Table 3. Band gap of some solids
Material	$E_g$ (eV)
thorium dicarbide (ThC2)	0
ThTeO	1.45
PtTh	0
ThB	0